Cd₂P₃I's band gap is approximately 1.74 eV.

Potassium hexaiodotellurate (K₂TeI₆) is a semiconductor. Its band gap is about 1.38 eV.

The accepted value for the band gap of BiOBr0.375I0.625 is about 1.76 eV.

Sodium iodide (NaI) possesses a band gap of 5.9 eV.

Rubidium molybdenyl iodate (RbMoO₃(IO₃)) is known to have a band gap of 3.1 eV.

SnI₂(O₃F)₂'s band gap is 4.08 eV.